Consider Hg3Se2Cl2, which has a gap of 3.2 eV.

Consider palladium diselenide (PdSe2), which has a gap of about 0.4 eV.

Li5AlSe4 is characterized by a gap of 3.65 eV.

E_g(CdIn2Se4 (α)) = 1.51 eV.

CuSe3Br has a 2.0 eV gap.

The gap of CsCdTbSe3 is about 2.67 eV.

RbSmGeSe4 is a semiconductor with a gap of approximately 2.2 eV.

How wide is the gap in RbHgSbSe3? It's around 1.75 eV.

Barium monoselenide (BaSe)'s gap is about 3.7 eV.

How wide is the gap in Cs2FeP2Se6? It's around 2.02 eV.